Sr2TiO3F2 and SrHfO3 have bandgaps of 3.36 and 6.1 eV, respectively.

SrSiN2 is a wide-gap material whose bandgap is 4.2 eV.

Consider Sr(ZnSb)2, which has a bandgap of 0.27 eV.

Sr2ScO3F is known to have a bandgap of about 5.38 eV.

Take the bandgap of Sr3MgSi2O8 to be 5.96 eV.

Na2SrSnS4 is a wide-gap material whose bandgap is 3.12 eV.

What is the bandgap of SrSn4? It has none, as it is a metal.

Sr2InO3CuS is a semiconductor. Its bandgap is 2.29 eV.

Sr5Ta4O15's bandgap is 4.75 eV.